Another example is Li₂BaSnSe₄, with a bandgap of around 2.18 eV.

How wide is the bandgap in Li₂BaGeS₄? It's 3.66 eV.

The bandgap is 1.94 eV in BaHf0.54Zr0.46S3, against 0.2 eV in BaTiSe₃.

BaSrInO₃F's bandgap is 4.08 eV.

What is the bandgap of BaZr0.96Fe0.04O3? It is around 3.4 eV.